Laboratory data

composition	value (measured) [1e4 J/m3]
CrSiTe3 (R-3, 5 K): Uniaxial magnetocrystalline anisotropy constant Ku at 5 K (positive: easy axis along c) of CrSiTe3 with about 17% of the Si replaced by Ge (Cr0.96Ge0.17Si0.82Te3); down from 11.49e4 J/m3 undoped	10.28